Table 2. Energy gap of some solids
Material	Eg (eV)
V3N	0
CsTaN2	2.2
lutetium mononitride (LuN)	1.6
Sr3.00N0.92O0.060Sb1.00	1.15
SnC2(SN)2	3.37
V3AsN	0
C28H20F4N6	0.81
C24H66N6O3Bi3I17	1.59
Na2HC3N3O3	5.06
C18H42Bi2I9N3	2.02